Values from experiment

- TiTe3O8 (Ia-3, 296 K): unit cell (lab-measured) a = 10.959 Å, 13.71 Å³ per atom